Experimental results

Task: give the experimental result for KBrF6 (R-3, K[AsF6] type, 100 K).
Answer: unit cell a = 7.45 Å, c = 7.29 Å

Task: give the experimental result for NpRu2 (Fd-3m).
Answer: unit cell a = 7.45 Å